Consider Li2EuGeS4, which has a forbidden gap of 2.54 eV. Another example is LiBa2GaS4, with a forbidden gap of 3.54 eV. Li2PtO3 has a forbidden gap of 2.3 eV. The accepted value for the forbidden gap of Cs2LiVO4 is around 3.7 eV. What is the forbidden gap of Li2SrSnS4? It is 3.1 eV. Li4P2S6 possesses a forbidden gap of 3.74 eV. The forbidden gap of Li3PO4 is around 8.0 eV. Going from LiCdP to Li4GeS4, the forbidden gap rises from 1.3 eV to 4.13 eV. What is the forbidden gap of Li2In2SiSe6? It is around 2.54 eV.